FeGa2.634Al0.366
Gap: 0.4 eV

Al₂Mg₃
Gap: 0 eV